Some typical values of the gap are 1.3 eV for CdCr2Se4, 1.61 eV for Cu2CdGeS1.6Se2.4, 2.52 eV for Cd4GeS6, 2.51 eV for K6CdTe4, 2.2 eV for AgCdAsS3, 2.1 eV for MnCdTe2, 2.7 eV for Cd3PCl3, 1.75 eV for Cd0.89Mn0.11Te, 1.7 eV for AgCd2GaSe4 and 0.26 eV for CdSnAs2.